Laboratory data

BiI3 (R-3, rhombohedral layered, hexagonal setting) by measurement -> unit cell a = 7.525 Å, c = 20.72 Å